Rb₇Sb₃Cl₁₆
Band gap: 3.27 eV

Si₂Sb₂Te₅
Band gap: 0.62 eV

K₆Sb₁₂O₁₈(SbS₃)₂
Band gap: 2.25 eV

BaGa₂Sb₂
Band gap: 0.35 eV